Energy gap
- antimony sulfide iodide: 1.84 eV
- TeI (α): 1.32 eV
- thallium lead iodide (TlPbI3): 2.3 eV
- lanthanum triiodide (LaI3): 3.3 eV
- CuTeI: 1.4 eV
- BiOBr0.375I0.625: 1.76 eV